Experimental results

formula	value (measured) [eV]
ZnTe (F-43m): Energy of the localized level of Se on the Te site above the valence band maximum of ZnTe (resonant with the conduction band), from a band-anticrossing fit to the measured composition and pressure dependence of the gap of Te-rich ZnTe1-ySey	2.85
Si3N4 (P63/m, powder): Electronic band gap of silicon nitride in the cubic spinel phase (gamma-Si3N4, Fd-3m); the gap of that phase itself, not a difference from hexagonal beta-Si3N4 (uncertainty 0.2 eV)	4.8
Lu2SiO5 (P21/c, nanostructure): Photon energy of the Ce3+ 5d to 4f emission band (430 nm) assigned to Ce on the 9-oxygen-coordinated Lu site of P21/c Lu2SiO5 with 1 at.% Ce; a transition between the dopant's own levels, not the host band gap	2.9
Sb2SeSI2 (Pnma): change of the indirect band gap per unit Se fraction x in SbS1-xSexI (linear fit from x = 0 to 1)	-0.21
InCuS2 (I-42d): Threshold of the sub-gap absorption band caused by Fe substituting for In in CuInS2, assigned to photoionisation from the valence band to the empty Fe deep level (energy above the valence-band top)	0.8
Cu2O (Pn-3m, polycrystal): Activation energy of the p-type conductivity of polycrystalline Cu2O doped with 20 ppm Cr relative to Cu; nearly the same as the 0.33 eV of undoped Cu2O, so the Cr shows no electrical doping effect	0.34
Ba5Nb4O15 (P-3m1, polycrystal, 86.17% dense): Activation energy of grain-interior ionic conduction in wet air (300-550 degC) with a nominal 1 mol% Zr substituted for Nb, in a ceramic sintered at 1400 degC; higher than the 0.54 eV of the undoped ceramic made the same way	0.59
TiN (Fm-3m, film): Unscreened (Drude) plasma energy of TiN with 52% of the Ti replaced by Nb, up from 7.17 eV for pure TiN on the same substrate; the alloy stays metallic	8.57
WO3 (P21/c, film): Photon energy of the sub-gap optical absorption peak assigned to exciting an electron out of an oxygen-vacancy state in monoclinic WO3-x (x = 0.001-0.005): upper end of the 0.96-1.16 eV range found across the films. It is a vertical transition energy, and the oxygen site is not resolved	1.16
SnO2 (Pa-3, film): Optical band gap of the columbite (alpha-PbO2-type, Pbcn) polymorph of SnO2 at ambient pressure. This is the absolute value for Pbcn, not a difference from the Pa-3 phase	3.74
PbCl2 (Pnma): Migration barrier of a Cl vacancy in PbCl2 (a hopping activation energy, not a formation energy), 0.38 eV, from ionic conductivity and Cl self-diffusion at 370-625 K. The 3-fold and 4-fold Cl sites are not distinguished	0.38
SrCl2 (Fm-3m): Activation energy (barrier, positive) for reorientation of the Na-associated M_A+ colour centre in Na-doped SrCl2, which reorients at 145 K (a colour centre, not the plain Na–vacancy dipole; Na concentration not stated)	0.34
CsCl (Pm-3m): Photon energy of the highest of three luminescence bands seen in Br-doped CsCl, in a study of excitons localized at Br ions (emission after lattice relaxation, not an absorption edge or band gap)	5.27
PbTe (Fm-3m, rock salt, 300 K): direct gap bowing of (PbTe)1-x(PbSe)x, x = 0 to 1; sign as printed	-0.052
LiNbO3 (R3c): Approximate migration enthalpy (hopping barrier, not a formation energy) for Nb-vacancy-mediated transport of Nb on the Nb sublattice of Li2O-rich LiNbO3, about 3 eV, from Ta tracer diffusion at 1000-1100 °C; the Nb-vacancy mechanism is assigned through a defect model	3
GaP (F-43m, 80 K): Shear deformation potential Xi_u of the <001> conduction-band valleys of GaP (Herring-Vogt convention, tensile strain positive; uncertainty 0.6 eV). Under (001) biaxial strain the [001] valley moves relative to the two in-plane valleys by Xi_u times (e_zz - e_xx). Derived from the splitting of the indirect absorption edge under uniaxial compression at 80 K, using estimated elastic compliances, not from a biaxially strained sample	6.2